CuBr is a semiconductor whose band gap is about 2.99 eV. Cs₂HgSn₃Se₈'s band gap is 1.96 eV. The valence and conduction bands of CsIO₂F₂ are separated by about 4.5 eV. CsMgCl₃ is an insulator with a band gap of 8.5 eV. The accepted value for the band gap of Cs₂TiBr₆ is 1.8 eV. With a band gap of approximately 2.78 eV, Cs3Bi2Br4.48Cl4.52 is a semiconductor.